Laboratory data

Measurements on Si2H6O (P212121) yield a unit cell of a = 4.66 Å, b = 7.79 Å, c = 12.97 Å, 13.08 Å³ per atom.
By experiment, one obtains for CaAu2H2F14 (P-1, triclinic, 150 K) a unit cell of a = 5.66 Å, b = 8.884 Å, c = 10.102 Å.
By experiment, one obtains for BaNaP3H3N3O6 (C2/m) a unit cell of 11.78 Å³ per atom.
By experiment, one obtains for PbS (Fm-3m, film) a unit cell of a = 5.933 Å.
Measurements on HoCu2Si2 (I4/mmm, powder, 293 K) yield a unit cell of a = 3.952 Å, c = 9.971 Å.
Measurements on MgO (Fm-3m, 77 K) yield a unit cell of a = 4.203 Å, 9.28 Å³ per atom.
Measurements on Rb2TeBr6 (Fm-3m, powder) yield a unit cell of a = 10.774 Å.
Measurements on C (P63/mmc) yield a unit cell of a = 2.49 Å, c = 4.144 Å, 5.56 Å³ per atom.